{"formula": "Cu (Fm-3m): Initial slope dTm/dP of the melting temperature of copper with pressure, at zero pressure (linear coefficient of a quadratic fit to melting points measured from ambient pressure to 16 GPa; positive means the melting point rises under compression)", "source": "experimental", "value [K/GPa]": 44.5}
{"formula": "B12P2 (R-3m): change of the melting point per unit of pressure, dT/dP (negative: pressure lowers it), mean slope up to 26 GPa, uncertain by 6 K/GPa", "source": "experimental", "value [K/GPa]": 23}
{"formula": "NbB2 (P6/mmm, powder): Slope of the superconducting transition temperature of Nb-deficient niobium diboride (B/Nb = 2.32) with quasi-hydrostatic pressure, dTc/dP, from the resistive midpoint; negative means Tc falls on compression", "source": "experimental", "value [K/GPa]": -0.054}
{"formula": "BP (F-43m, polycrystal): change of the melting point per unit of pressure, dT/dP (negative: pressure lowers it), mean slope between 2.6 and 9 GPa, where it melts congruently", "source": "experimental", "value [K/GPa]": -60}
{"formula": "Mg (P63/mmc): change of the melting point per unit of pressure, dT/dP (negative: pressure lowers it), initial slope at zero pressure", "source": "experimental", "value [K/GPa]": 60}
{"formula": "CeAlGe (I41md): Slope of the antiferromagnetic ordering (Néel) temperature of CeAlGe with hydrostatic pressure (not uniaxial stress), up to 2.4 GPa, in the first of two crystals; positive means that TN, about 5 K at ambient pressure, rises on compression", "source": "experimental", "value [K/GPa]": 0.41}
{"formula": "SiC (F-43m): change of the melting point per unit of pressure, dT/dP (negative: pressure lowers it), mean slope between 5 and 8 GPa, where it melts congruently", "source": "experimental", "value [K/GPa]": -44}
{"formula": "Fe (Fm-3m, nanostructure): Initial slope dTN/dp of the antiferromagnetic ordering (Néel) temperature of fcc γ-Fe under hydrostatic pressure: the linear coefficient of a polynomial fit up to 0.9 GPa, starting from TN = 67 K at ambient pressure. Negative means TN falls on compression, and the fall steepens at higher pressure", "source": "experimental", "value [K/GPa]": -12.8}
{"formula": "W (Im-3m): Slope dTm/dP of tungsten's melting temperature with pressure, from a melting curve measured up to 6 GPa (60 kbar); uncertainty ±35 K/GPa, positive means the melting point rises under pressure", "source": "experimental", "value [K/GPa]": 70}
{"formula": "MnAlGe (P4/nmm): Initial pressure coefficient of the ferromagnetic Curie temperature, dTc/dP, in the low-pressure region (positive: Tc rises under compression); the slope falls gradually to about a tenth of this by 7.5 GPa", "source": "experimental", "value [K/GPa]": 9}
{"formula": "Sb7Mo3 (Im-3m): Approximate rate at which hydrostatic pressure lowers the cubic-to-tetragonal structural transition temperature of Mo3Sb7 (53 K at ambient pressure), up to about 12 GPa; given as -dTs/dP, so positive means the transition temperature falls", "source": "experimental", "value [K/GPa]": 2.5}
{"formula": "NbB2 (P6/mmm, powder): Pressure slope dTc/dP of the superconducting transition temperature (midpoint of the resistance drop) of Nb-deficient niobium diboride with B/Nb = 2.32; negative means Tc falls under compression", "source": "experimental", "value [K/GPa]": -0.054}
{"formula": "Ba2FeMoO6 (Fm-3m, polycrystal): Slope dTc/dP of the Curie temperature (ferrimagnetic order) with hydrostatic pressure up to about 1 GPa; positive means Tc rises under compression (linearly, from 327.7 K to 346.0 K)", "source": "experimental", "value [K/GPa]": 18}
{"formula": "MnGe (P213, powder): Linear slope dTN/dP of the helimagnetic ordering (Neel) temperature with hydrostatic pressure, up to about 10 GPa; negative means TN falls under compression", "source": "experimental", "value [K/GPa]": -12.9}
{"formula": "Ca(MnP)2 (P-3m1): Slope dTN/dp_c of the first-order antiferromagnetic Neel temperature (69.5 K) of CaMn2P2 per GPa of uniaxial compressive stress along c, [0001], in the zero-stress limit. Negative means that compression along c lowers TN and tension raises it. Obtained by the Clausius-Clapeyron relation from the measured jumps in c-axis length and entropy at TN, with no stress applied", "source": "experimental", "value [K/GPa]": -2.13}
{"formula": "Ba2Bi3 (Immm, polycrystal): Slope of the superconducting transition temperature with applied pressure, dTc/dP, linear up to 1.5 GPa (compression by pressure, not biaxial strain); negative means that Tc falls under compression from its ambient value of 4.4 K", "source": "experimental", "value [K/GPa]": -0.56}